Take the band gap of Pb7Sb8S19 to be 1.4 eV.

Sr(ZnSb)2 ($E_g$ = 0.27 eV) is a narrow-gap material.